{"formula": "SiC (F-43m): Share of dilute implanted In atoms that sit close to substitutional Si sites in 3C-SiC after room-temperature implantation (4e12 cm-2): 60 ± 9 %. The rest are on low-symmetry (random) sites", "source": "measured", "value [% of implanted In atoms]": 60}
{"formula": "SiC (F-43m): Share of dilute implanted In atoms that sit on substitutional Si sites in 3C-SiC after implantation at 800 °C: 72 ± 8 %. Their displacement from the ideal Si site is no more than lattice vibrations account for", "source": "measured", "value [% of implanted In atoms]": 72}